Experimental results

compound, source, ordered moment [μB]
"PrCoAl4 (Pmma, for Pr, 2 K)", measured, 2.05
"MnPd3 (I4/mmm, give or take 0.2, by neutron diffraction, on a polycrystal, for Mn)", measured, 4